For KEuSiS₄, the band gap is 1.72 eV.

LaS0.108Se0.892F is a semiconductor. Its band gap is approximately 2.23 eV.

CuS₂ has no band gap: it is a metal.

The valence and conduction bands of CsEuAsS₃ are separated by 2.0 eV.

Er₃GaS₆ is a wide-gap material. Its band gap is around 3.08 eV.

What is the band gap of RuS1.90? It is 1.25 eV.

Tl₂Ge₂S₅ exhibits a band gap of around 2.6 eV.

CuSSe has a band gap of 0 eV. It is a metal.

The band gap of Ag₂HgSnS₄ is 1.38 eV.

SnS1.62Se0.38 is known to have a band gap of around 1.79 eV.